Table 1. Band gap of some solids
Material	E_g (eV)
Sn2SbS2I3	1.5
CuSnCrS4	0.9
Ga2GeSnSe6	1.98
tin monoselenide (SnSe)	0.9
SnSe0.87S0.1I0.03	0.93
Ag2MnSnS4	2.0